Measured properties

Sr2MgSi2O7 (P-421m, from the absorption and Stokes shift) | measured | Eu2+ emission energy 2.63 eV